| Compound | Band gap (eV) |
|---|---|
| As0.19P0.81 | 0.2 |
| PdP₂ | 0.65 |